The accepted value for the band gap of tantalum nickel sulfide is 0.27 eV.

Ni₃ZnN is metallic, so its band gap is 0 eV.